Table 8. Gap of some solids
Material	Eg (eV)
Ca₅(PO₄)₂(SiO₄)	5.16
Ca₅Al₂Sb₆	0.5
calcium gadolinium aluminum oxide	4.5
Ca₂ZnN₂	1.6
Na₂CaV₄O₁₂	2.92
CaKFe₄As₄	0
Cd0.5Ca0.5O	2.83
Ca₃AlSb₃	0.65
CaRh₂	0
Ca₅MnPb₃	0